Table 4. Forbidden gap of some solids
Material	Eg (eV)
cesium palladium(IV) bromide	1.6
Cs2SnCl2.57Br3.43	3.51
cesium fluoride	9.9
CsCuCe2S6	2.0